The band gap is 3.6 eV for MnO, 1.44 eV for Ba3In2Ag2Se2O5, 3.94 eV for Ca3Ti2O7 and 2.24 eV for V2O5.